LaFe4P12 is a metal ($E_g$ = 0 eV).

The accepted value for the bandgap of LaCd3P3 is around 0.73 eV.

For LaHfO2N, the bandgap is 3.35 eV.

CaLa2S4 is a semiconductor whose bandgap is approximately 2.7 eV.